Reported measurements

According to lab measurements, RuSe2 (Pa-3, powder, 298.15 K) has a unit cell of a = 5.934 Å. According to lab measurements, NaPrF4 (P-6) has a unit cell of a = 6.13 Å, c = 3.747 Å. In the laboratory, ZnH12C4S2N2 (C2/c, 295 K) shows a unit cell of 10.34 Å³ per atom. According to lab measurements, YSeF (Pnma) has a unit cell of a = 9.912 Å, b = 4.08 Å, c = 6.314 Å, 21.28 Å³ per atom. According to lab measurements, BaMnF5 (P212121) has a unit cell of a = 4.881 Å, b = 5.811 Å, c = 14.115 Å, 14.30 Å³ per atom. In the laboratory, La4Sb3 (I-43d) shows a unit cell of a = 9.649 Å, 32.08 Å³ per atom. In the laboratory, SbO3 (P21/c) shows a unit cell of 13.41 Å³ per atom. According to lab measurements, SrCu4Sn2 (I4/mcm) has a unit cell of a = 8.176 Å, c = 7.799 Å. In the laboratory, Sr3.00N0.92O0.060Sb1.00 (Pm-3m) shows a unit cell of a = 5.173 Å. According to lab measurements, KNaTe (Pnma, powder) has a unit cell of b = 5.134 Å. In the laboratory, H8C3NO3 (C2/c, 298 K) shows a unit cell of 7.82 Å³ per atom. According to lab measurements, Cs2Au2I6 (I4/mmm, tetragonal distorted perovskite, 298 K) has a unit cell of a = 8.285 Å, c = 12.085 Å. In the laboratory, UGeTe (I4/mmm, powder) shows a unit cell of c = 17.599 Å. In the laboratory, NaLa2IrO6 (P21/c) shows a unit cell of 13.35 Å³ per atom. According to lab measurements, H6C6SI2 (P21/c, 150 K) has a unit cell of 15.01 Å³ per atom. According to lab measurements, In0.97004Bi0.02996 (I4/mmm, 78 K) has a unit cell of c = 4.992 Å. In the laboratory, Nb1.0575Cr1.8228Re0.1197 (Fd-3m) shows a unit cell of a = 7.014 Å. According to lab measurements, Ba0.2Sr0.8TiO3 (Pm-3m, film) has a unit cell of a = 3.94 Å. In the laboratory, KFe2Se3 (Cmcm, powder, 5 K) shows a unit cell of a = 9.3 Å, b = 11.41 Å, c = 5.6 Å. In the laboratory, Tb2Tl (P63/mmc) shows a unit cell of a = 5.362 Å, c = 6.663 Å. In the laboratory, C6H11NOS (P-1, 173 K) shows a unit cell of 8.96 Å³ per atom. According to lab measurements, N2 (P63/mmc, 45 K) has a unit cell of a = 4.05 Å, c = 6.604 Å. In the laboratory, La3CoGaS7 (P63, 173 K) shows a unit cell of a = 10.169 Å, c = 6.008 Å. In the laboratory, Cr0.967Be0.033 (Im-3m) shows a unit cell of a = 2.878 Å. In the laboratory, B2C24OF20 (P-1, 150 K) shows a unit cell of 12.59 Å³ per atom. In the laboratory, BaH2I2O7 (P-1) shows a unit cell of 14.71 Å³ per atom. According to lab measurements, SrSmCuTe3 (Pnma, 293 K) has a unit cell of a = 11.459 Å, b = 4.371 Å, c = 14.443 Å. In the laboratory, LiAgH6C6N4 (P21/c, 200 K) shows a unit cell of 14.04 Å³ per atom. In the laboratory, K2AgAs (C2221) shows a unit cell of b = 7.92 Å. According to lab measurements, HgBr2 (Cmc21) has a unit cell of a = 4.628 Å, b = 6.802 Å, c = 12.476 Å, 32.73 Å³ per atom.